Another example is Ga2Sn2S5, with a band gap of about 2.14 eV. The band gap in Li2MnSnSe4 amounts to about 2.03 eV. RbSn2Br5 is known to have a band gap of approximately 3.08 eV. What is the band gap of CsSnCl1.5Br1.5? It is 2.26 eV. Cu2ZnSn0.1Ge0.9S4 and Cs2SnCl2.35Br3.65 have band gaps of 2.2 and 3.4 eV, respectively. CsSnCl0.3Br2.7 is known to have a band gap of 1.87 eV. Bi2Sn2O7 possesses a band gap of around 2.75 eV. K2CdSnS4 exhibits a band gap of 2.2 eV. BaHgSnS4 possesses a band gap of 2.77 eV.